LaPb3 is a metal (E_g = 0 eV).

AgAs2La is a metallic conductor, and has no forbidden gap.

What is the forbidden gap of LaFeSiH? It has none, as it is a metal.

What is the forbidden gap of LaPdSi3? It has none, as it is a metal.

LaNi2 is a metallic conductor, and has no forbidden gap.

Lanthanum dititanate (La2Ti2O7) exhibits a forbidden gap of 3.8 eV.

La3Sn5 is a metallic conductor, and has no forbidden gap.

Lanthanum disilicide has a forbidden gap of 0 eV. It is a metal.

LaS3Y is characterized by a forbidden gap of approximately 2.0 eV.

The valence and conduction bands of LaYbS3 are separated by about 1.6 eV.